UPb3 is a metal (E_g = 0 eV). What is the bandgap of U3Bi4Ni3? It is 0.1 eV. AlNiU has no bandgap: it is a metal. With a bandgap of 0.27 eV, U3Ni3Sb4 is a narrow-gap material.